Barium divanadate (Ba2V2O7) is a wide-gap material. Its band gap is 3.09 eV. ZrV2 is metallic, so its band gap is 0 eV.